LiGa2Ir is a metal, with no forbidden gap. What is the forbidden gap of LiBO2? It is 7.56 eV. LiGaSiS4 has a 4.11 eV forbidden gap. Li0.031Ni0.969O is a wide-gap material. Its forbidden gap is approximately 3.84 eV.